Ba2DySbO6 (Eg = 4.52 eV) is a wide-gap material. What is the energy gap of BaGa2GeSe6? It is around 2.22 eV.